SrBi2O6 is a semiconductor with a band gap of 1.93 eV. BiBr0.5I0.5 is a narrow-gap material with a band gap of 0.1 eV. Eg(Al2Ag2Bi2S3Cl8) = 2.2 eV. What is the band gap of RbBiS2? It is 1.36 eV. Ba2TbBiO6 is a semiconductor with a band gap of 0.92 eV. PtBiTe is a metal (Eg = 0 eV).